| compound | Néel temperature [K], experimental |
|---|---|
| Cr2NiS4 (C2/m, by neutron diffraction, on a powder) | 180 |
| KFeF4 (Pmn21, by Mössbauer spectroscopy) | 136.2 |
| Mn2FeWO6 (R3, roughly) | 75 |
| NdMnSi (P4/nmm, roughly, of the Mn moments, by magnetisation and neutron diffraction, for Mn) | 280 |
| TbRhIn5 (P4/mmm, by resonant x-ray magnetic diffraction, on a single crystal) | 45.6 |
| ZnV2O4 (Fd-3m, give or take 2, in the slightly tetragonal phase below 51 K, by magnetic susceptibility, on a polycrystal) | 40 |
| Sr2Mn3As2O2 (I4/mmm, for Mn in the Mn₂As₂ layers, by neutron diffraction) | 340 |
| VI2 (P-3m1, the upper of two transitions, by neutron diffraction, on a powder) | 16.3 |
| NdSiRu (P4/nmm, of the Nd moments, for Nd) | 74 |
| BaV2Ni2O8 (R-3, of the Ni moments, on a single crystal, for Ni) | 48 |
| EuRh2Si2 (I4/mmm, of the Eu moments, by magnetic susceptibility, on a single crystal, for Eu) | 24.5 |
| CeIr3Si2 (Imma, from the specific heat, on a single crystal) | 3.9 |
| CuMnO2 (C2/m, roughly, of the Mn moments, by neutron diffraction, on a powder, for Mn) | 65 |
| HoCr2Si2 (I4/mmm, of the Cr moments, for Cr) | 718 |
| SmPt2Si2 (P4/nmm, from magnetisation and heat capacity, on a single crystal) | 5.1 |
| Dy2BaNiO5 (Immm, from magnetisation and heat capacity, on a polycrystal) | 58 |
| VPO4 (Cmcm, into an incommensurate order, by neutron diffraction, on a powder) | 25.5 |